| Compound | Band gap (eV) |
|---|---|
| LaTaO2N | 1.9 |
| LaPt3Si | 0 |
| La2Sb | 0 |
| La5Ti2CuS5O7 | 1.9 |